Measured properties

By experiment, one obtains for HfN (Fm-3m) a Vickers hardness of 19.5 GPa.